The conduction band of SrCaTa2(NO2)2 lies 2.35 eV above its valence band.

Terbium orthotantalate (TbTaO4) has a 4.0 eV band gap.

Take the band gap of sodium tantalate to be around 4.0 eV.

Consider Sr2ZnTeO6, which has a band gap of around 4.14 eV.

The band gap of strontium boride (SrB6) is 1.0 eV.

The valence and conduction bands of Na2SrSnS4 are separated by around 3.12 eV.

Sr2CeIrO6 possesses a band gap of about 0.3 eV.

The band gap of Sr3BiN is 0.89 eV.

Strontium yttrium niobate (Sr2YNbO6) is a wide-gap material. Its band gap is around 3.9 eV.

Another example is SrP2, with a band gap of about 1.3 eV.